Experimental results

[experimental] Ce3NiGe2 (Pnma): unit cell = c = 11.624 Å